Bi4O5I2 has a gap of around 2.18 eV. BiRu is a metal (Eg = 0 eV). Bi(BO2)3 possesses a gap of around 4.55 eV. How wide is the gap in Bi2YO4Cl? It's 2.5 eV. The valence and conduction bands of Bi4BrI3O4 are separated by 1.78 eV. The gap in Bi2O2(OH)(NO3) amounts to around 3.24 eV.